compound, source, value [m_e]
"WS2 (P63/mmc, film, 2 layers, 100 K): In-plane hole effective mass at the valence band edge (upper WSe2-like band at K) of one WS2 monolayer stacked on one WSe2 monolayer (a single twisted two-layer sheet, not a periodic superlattice)", measured, 0.47
"AlPd5I2 (I4/mmm, nanostructure, 2 layers): Cyclotron effective mass of the small electron Fermi pocket at M in a two-layer (001) sheet of metallic Pd5AlI2, against 0.16 m_e measured on bulk crystals in the same work; the authors regard it as unchanged by thinning", measured, 0.18
"Si (Fd-3m, longitudinal): Hole mass along the stress axis in the light-hole-like split valence band (the top band under compression), in the limit of large uniaxial stress along <111>", measured, 0.135